Reported measurements

[measured] VSi2 (P6422): transverse speed of sound = 5.5 km/s